CoNi₂S₄
Band gap: 0 eV

Cu0.675Ga0.62Ge0.365S2
Band gap: 2.24 eV

AgIn₅S₈
Band gap: 1.8 eV

Rb₆Ta₄S₂₅
Band gap: 2.35 eV